The band gap in BiOBr0.125I0.875 amounts to 1.75 eV.

TlBr's band gap is 2.68 eV.

What is the band gap of CuBr? It is 2.99 eV.

Zn2NBr's band gap is about 3.28 eV.